Values from experiment

Task: give the experimental result for K3CeP2O8 (P21/m).
Answer: unit cell 14.6 Å³ per atom

Q: What unit cell has been measured for C20H38N4O2Zn (P2/c, 113 K)?
A: a = 10.63 Å, b = 5.41 Å, c = 20.37 Å.